Bandgap
- sodium indate: 3.9 eV
- NaHfCuSe3: 1.3 eV